Some typical values of the forbidden gap are 1.93 eV for Hg3Te2I2, 1.5 eV for Ag0.65Bi0.45I2, 1.3 eV for I, 5.7 eV for SrIBr, 1.79 eV for CsI3, 1.0 eV for NbI5, 3.1 eV for Cs2NaScI6, 3.1 eV for Ba1.764H2.529I, 1.49 eV for IrI3 and 3.1 eV for Ba1.8H2.6I.